With a band gap of 4.91 eV, calcium aluminum silicon nitride is a wide-gap material.

The conduction band of IrSi3As3 lies 1.2 eV above its valence band.

Palladium silicide is a metal, with no band gap.

URhSi has a band gap of 0 eV. It is a metal.